Li2TeS3 is a semiconductor with a band gap of 1.95 eV. UPS is a metallic conductor, and has no band gap. Lu2SO2 (Eg = 4.48 eV) is a wide-gap material. The band gap of As2S3 is about 2.5 eV. CdS (wurtzite) has a wider band gap (2.42 eV) than BaScCuS3 (2.06 eV). Consider MgYb2S4, which has a band gap of 2.5 eV. Consider PbSb2S4, which has a band gap of 1.13 eV. The band gap of NiSbS is 0 eV, as it is metallic. CeS is metallic, so its band gap is 0 eV.